Some typical values of the band gap are 1.2 eV for Ca2FeOsO6 and 1.44 eV for K2Fe4O7.